Values from experiment

CsZnB(PO4)2 (P-1) by measurement -> unit cell a = 7.506 Å, b = 7.914 Å, c = 8.038 Å
MnGa4 (Im-3m, powder, cubic PtHg4 type, 300 K) by measurement -> unit cell a = 5.596 Å
MnH6O3F3 (P21/c, 293 K) by measurement -> unit cell 9.82 Å³ per atom
K2OsN3Cl3O5 (P-1) by measurement -> unit cell 18.79 Å³ per atom
Cs3MnBr5 (I4/mcm, powder, 295 K) by measurement -> unit cell a = 9.596 Å, c = 15.57 Å
YIr2 (Fd-3m) by measurement -> unit cell a = 7.524 Å, 17.75 Å³ per atom
C11H5F4NO (P-1, 93 K) by measurement -> unit cell 10.37 Å³ per atom
TbSi2Pd2 (I4/mmm) by measurement -> unit cell a = 4.063 Å, c = 9.9 Å, 16.34 Å³ per atom
LaFe4P12 (Im-3) by measurement -> unit cell a = 7.832 Å, 14.13 Å³ per atom
MnC4IO4 (P21/c) by measurement -> unit cell 18.43 Å³ per atom
Ba2ZnO2Cl2 (I4/mmm, powder, 295 K) by measurement -> unit cell a = 4.257 Å, c = 15.969 Å
Fe2N (Pbcn, powder) by measurement -> unit cell a = 4.423 Å, b = 5.531 Å, c = 4.821 Å
MgSiO3 (P21/c) by measurement -> unit cell 10.61 Å³ per atom
HoMnO3 (P63cm) by measurement -> unit cell a = 6.138 Å, c = 11.426 Å
C12H12N2O8U (P-1, 296 K) by measurement -> unit cell 10.54 Å³ per atom
C2H3N4S (P21/c, 296 K) by measurement -> unit cell 11.70 Å³ per atom
AgH5C4N2 (P21/c, 100 K) by measurement -> unit cell 10.34 Å³ per atom
PdS (P42/m) by measurement -> unit cell a = 6.43 Å, c = 6.63 Å, 17.13 Å³ per atom
La7Au3 (P63mc, 295 K) by measurement -> unit cell c = 6.58 Å
Ba0.387Eu0.604Ti1.00O2.95 (Pm-3m) by measurement -> unit cell a = 3.94 Å
YNi0.658Ge2 (Cmcm) by measurement -> unit cell a = 4.094 Å, b = 16.348 Å, c = 4.018 Å
Ni2MnIn0.5Fe0.5 (I4/mmm, tetragonal, 300 K) by measurement -> unit cell a = 4.273 Å, c = 5.761 Å
NaUF6 (R-3, 100 K) by measurement -> unit cell a = 5.41 Å, c = 15.746 Å
Ba5V3ClO12 (P63/m, 298 K) by measurement -> unit cell a = 10.556 Å, c = 7.758 Å, 17.83 Å³ per atom
Sn0.928Pd2.892Ag0.18 (Pm-3m) by measurement -> unit cell a = 3.982 Å
LuRh4B4 (I41/acd) by measurement -> unit cell a = 7.449 Å, c = 14.815 Å
CaMgAsO4F (C2/c, powder) by measurement -> unit cell a = 6.691 Å, b = 8.958 Å, c = 7.577 Å
GaBi4Cl4 (P63) by measurement -> unit cell a = 17.76 Å, c = 12.979 Å, 32.83 Å³ per atom
Hf5Sn3 (P63/mcm, powder) by measurement -> unit cell a = 8.366 Å, c = 5.708 Å
CsTbS2 (P63/mmc) by measurement -> unit cell c = 15.989 Å
TiSe2 (P-3m1) by measurement -> unit cell c = 6.01 Å
CuH10SO9 (P-1, 295 K) by measurement -> unit cell 8.55 Å³ per atom